Consider AgCrO₂, which has a band gap of around 1.68 eV. K₂Cr₃As₃ has no band gap: it is a metal. Cr₅B₃ has a band gap of 0 eV. It is a metal. Cr₃Os is a metal, with no band gap. For CuCrO₂, the band gap is around 3.2 eV. The band gap in SrCrO₄ amounts to 2.44 eV. MnCr₂O₄'s band gap is around 2.5 eV. For CrPS₄ (C2), the band gap is 2.0 eV. The band gap in HgCr₂S₄ amounts to 1.4 eV. AgCrSe₂ (Eg = 0.5 eV) is a semiconductor.